Table 4. Energy gap of some solids
Material	E_g (eV)
Er2Fe3Si5	0
LuFeO3	2.06
iron(II) pyroborate (Fe2B2O5)	3.6
FeGeU	0